Measured properties

Bi5IO7 (C2/m) | measured | unit cell 18.93 Å³ per atom
KBiSe2 (R-3m, 298 K) | measured | unit cell a = 4.264 Å, c = 23.029 Å, 30.22 Å³ per atom